Sr₂TaInO₆ is a wide-gap material. Its band gap is around 3.84 eV.

The conduction band of Na0.75Cu0.25In5S8 lies about 1.85 eV above its valence band.

The band gap of Tl0.9In0.9Sn0.1Se2 (1.66 eV) is narrower than that of Zn₅In₂S₈ (2.84 eV).

Ag0.5In0.5ZnS2 is known to have a band gap of 1.95 eV.

It takes around 0.36 eV to lift an electron across the band gap of InAs.